{"formula": "Li3VOF5 (Pna21, orthorhombic, related to alpha-Li3AlF6, Pna21 setting, 298 K)", "source": "experimental", "unit cell": "a = 5.117 Å, b = 8.612 Å, c = 9.346 Å"}
{"formula": "Ce2O2S (P-3m1, powder, trigonal oxysulphide, 0.072 K)", "source": "experimental", "unit cell": "a = 4.001 Å, c = 6.888 Å"}
{"formula": "Eu3WO6Cl3 (P63/m)", "source": "experimental", "unit cell": "a = 9.147 Å, c = 5.282 Å"}
{"formula": "Y2TiNiO6 (Pnma, 293 K)", "source": "experimental", "unit cell": "b = 7.581 Å"}
{"formula": "Na4Ti5O12 (P3, 295 K)", "source": "experimental", "unit cell": "a = 5.32 Å, c = 9.557 Å, 11.15 Å³ per atom"}
{"formula": "Sr2TiO4 (I4/mmm, powder, 295 K)", "source": "experimental", "unit cell": "a = 3.884 Å, c = 12.589 Å"}
{"formula": "CaFe2As2 (I4/mmm, powder, tetragonal ThCr2Si2-type)", "source": "experimental", "unit cell": "a = 3.886 Å, c = 11.714 Å"}
{"formula": "NdNiB5O10 (P21/c)", "source": "experimental", "unit cell": "9.06 Å³ per atom"}
{"formula": "Cs3Sb2I9 (P-3m1)", "source": "experimental", "unit cell": "a = 8.46 Å, c = 10.398 Å"}
{"formula": "Sm3InS6 (Pnnm)", "source": "experimental", "unit cell": "a = 13.632 Å, b = 16.513 Å, c = 3.901 Å, 21.95 Å³ per atom"}
{"formula": "C8H7CoN3OS2 (P-1, 298 K)", "source": "experimental", "unit cell": "12.69 Å³ per atom"}
{"formula": "NaCrF4 (P21/c)", "source": "experimental", "unit cell": "12.66 Å³ per atom"}
{"formula": "YbBiAu (F-43m)", "source": "experimental", "unit cell": "a = 6.846 Å, 26.74 Å³ per atom"}
{"formula": "Sc3AlC (Pm-3m, powder)", "source": "experimental", "unit cell": "a = 4.48 Å"}
{"formula": "YMnO3 (P63cm, 180 K)", "source": "experimental", "unit cell": "a = 6.128 Å, c = 11.411 Å, 12.37 Å³ per atom"}
{"formula": "H4C2SN (C2/c, 273 K)", "source": "experimental", "unit cell": "9.57 Å³ per atom"}
{"formula": "MoSeCl3 (C2/c, 293 K)", "source": "experimental", "unit cell": "24.53 Å³ per atom"}
{"formula": "KMoOPO4Cl (P4/nmm, tetragonal, 293 K)", "source": "experimental", "unit cell": "a = 6.436 Å, c = 7.271 Å"}
{"formula": "Mg2SiO4 (Pnma, 298 K)", "source": "experimental", "unit cell": "a = 10.207 Å, b = 5.98 Å, c = 4.756 Å, 10.37 Å³ per atom"}
{"formula": "BaTiO3 (P4mm, powder, tetragonal perovskite, 300 K)", "source": "experimental", "unit cell": "a = 3.996 Å, c = 4.032 Å"}
{"formula": "C8H8Cl2CuNO2 (P-1, 296 K)", "source": "experimental", "unit cell": "11.24 Å³ per atom"}
{"formula": "KMnF3 (Pnma, powder, 10 K)", "source": "experimental", "unit cell": "c = 5.902 Å"}
{"formula": "CeCo4Ga (P6/mmm, 295 K)", "source": "experimental", "unit cell": "a = 4.972 Å, c = 4.077 Å"}
{"formula": "CaB6 (Pm-3m)", "source": "experimental", "unit cell": "a = 4.152 Å"}
{"formula": "Sb8Pb3S15 (C2/c)", "source": "experimental", "unit cell": "25.57 Å³ per atom"}
{"formula": "FePH5C3N4O3F6 (P-1, 173 K)", "source": "experimental", "unit cell": "12.55 Å³ per atom"}
{"formula": "BiF3 (Fm-3m, 295 K)", "source": "experimental", "unit cell": "a = 5.783 Å, 12.09 Å³ per atom"}
{"formula": "Zr6FeSb2 (P-62m, polycrystal)", "source": "experimental", "unit cell": "a = 7.752 Å, c = 3.663 Å"}
{"formula": "SnBi4Te7 (P-3m1, powder)", "source": "experimental", "unit cell": "a = 4.4 Å, c = 23.981 Å"}
{"formula": "ZrO2 (Pca21)", "source": "experimental", "unit cell": "a = 5.26 Å, b = 5.068 Å, c = 5.077 Å, 11.28 Å³ per atom"}
{"formula": "V2P4PbO14 (P-1)", "source": "experimental", "unit cell": "12.33 Å³ per atom"}
{"formula": "SmNiAsO (P4/nmm, powder, 295 K)", "source": "experimental", "unit cell": "a = 4.026 Å, c = 8.018 Å"}